Measured properties

By experiment, one obtains for ZrO2 (P21/c, 298 K) a formation enthalpy of -1100 kJ/mol.
By experiment, one obtains for ThSi2 (I41/amd, give or take 0.021, by direct synthesis calorimetry) a formation enthalpy of -167 kJ/mol.
Measurements on In2Se3 (R3m) yield a formation enthalpy of -276 kJ/mol.
Measurements on GeI2 (P-3m1, powder, 298 K) yield a formation enthalpy of -78 kJ/mol.
Measurements on TaCr2 (Fd-3m, at 298 K, from earlier thermochemical measurements) yield a formation enthalpy of -27 kJ/mol.
Measurements on Co3Mo (P63/mmc, 298 K) yield a formation enthalpy of -21 kJ/mol.
By experiment, one obtains for CeSiO4 (I41/amd, powder, 298 K) a formation enthalpy of -1970 kJ/mol.
By experiment, one obtains for Cu2O (Pn-3m, 298 K) a formation enthalpy of -170 kJ/mol.